PbFe2Te4
Forbidden gap: 0.55 eV

Pb0.6Ge0.4Se
Forbidden gap: 0.4 eV

CsPbCO3F
Forbidden gap: 4.15 eV

CsPb2Cl5
Forbidden gap: 4.27 eV

Pb5(VO4)3Cl
Forbidden gap: 2.99 eV

Pb2GeSe4
Forbidden gap: 1.42 eV